Table 5. Bandgap of some solids
Material	E_g (eV)
NbRuB	0
YRuO3	0.07
RuPAs	0.8
ScRuSi	0